Values from experiment

Experiments find that BH5O2F4 (P21/c) has a unit cell of 9.4 Å³ per atom.
Experiment gives PrIn4Au2 (Pnma, 293 K) a unit cell of a = 18.42 Å, b = 4.62 Å, c = 7.38 Å, 22.4 Å³ per atom.